NiO possesses a gap of 3.85 eV.

For Bi2InNbO7, $E_g$ = 2.7 eV.

CrFeO3 ($E_g$ = 1.67 eV) is a semiconductor.

For SrGeOS2, $E_g$ = 3.9 eV.

With a gap of around 2.71 eV, BiYWO6 is a semiconductor.

The gap of Bi2ZnOB2O6 is about 3.03 eV.

Cd0.5Ca0.5O is a semiconductor with a gap of approximately 2.83 eV.

The accepted value for the gap of MnCr2O4 is around 2.5 eV.

Sr2GaO3CuS possesses a gap of approximately 2.43 eV.

Bi2Ir2O7 is a metal ($E_g$ = 0 eV).